PbGa₂GeS₆ is characterized by a band gap of 2.37 eV.

La₄Ge₃S₆O₆'s band gap is 3.67 eV.

The band gap of Cs₂ZnGe₃S₈ is 3.32 eV.

Sr₂MnGe₂O₇ is a wide-gap material. Its band gap is approximately 3.5 eV.

Germanium selenide (GeSe) is known to have a band gap of 1.16 eV.

Cu₆GeWSe₈ (Eg = 1.59 eV) is a semiconductor.

Ca₂Ge₇O₁₆ has a 5.5 eV band gap.

Eu₂MnGe₂S₆O possesses a band gap of 2.34 eV.

For cobalt digermanide (CoGe₂), the band gap is zero.

UPt₄Ge₁₂ is a metal, with no band gap.